The conduction band of La5Ti2AgS5O7 lies approximately 2.2 eV above its valence band. LaRuSi3 has no energy gap: it is a metal.